Experimental results

[experimental] Si (Fd-3m): heat of fusion = 50.21 kJ/mol
[experimental] FeAs (Pnma, at 1325 K, by drop calorimetry, on a powder): heat of fusion = 51.42 kJ/mol
[experimental] InSb (F-43m, at 800 K, by drop calorimetry): heat of fusion = 45.04 kJ/mol
[experimental] AgCl (Fm-3m, at 730 K, by copper-block calorimetry, on a powder): heat of fusion = 12.3 kJ/mol
[experimental] NbF5 (C2/m, at 348.6 K, from the liquid's and solid's enthalpies): heat of fusion = 12.2 kJ/mol
[experimental] InAs (F-43m, at 1,210 K, by drop calorimetry, on crushed crystal fragments): heat of fusion = 73.56 kJ/mol